Some typical values of the band-gap energy are 1.2 eV for gadolinium manganite, 4.1 eV for Sr3GeOS4, 2.4 eV for Li2BaGeSe4, 1.6 eV for Cu2HgGeS4, 3.73 eV for SrGe2O3S2, 3.18 eV for Li2Mg2Ge2S6, 0.21 eV for GeBi4Te7, 5.76 eV for CsGeB3O7, 0 eV for Sr(ZnGe)2 and 0.7 eV for Si0.046Ge0.945Sn0.009.